Consider LiIn₂CuSe₄, which has a bandgap of about 1.5 eV. The bandgap in lithium metaborate (LiBO₂) amounts to around 7.56 eV. Li₂Nd₂Ti₃O₁₀ (Eg = 3.65 eV) is a wide-gap material. For Li0.8Zn0.2Ge1.8Ga0.2N3, the bandgap is 3.54 eV. How wide is the bandgap in LiCu₃TiTe₄? It's about 1.34 eV. What is the bandgap of Li₂SrMn₂N₂? It has none, as it is a metal.